holmium ferrite
Bandgap: 2.07 eV

holmium niobate
Bandgap: 4.93 eV

zirconium(II) iodide
Bandgap: 0.1 eV

CsNiI₃
Bandgap: 1.47 eV

lutetium(III) iodide (LuI₃)
Bandgap: 4.2 eV

Cs₂SnI₃Br₃
Bandgap: 1.43 eV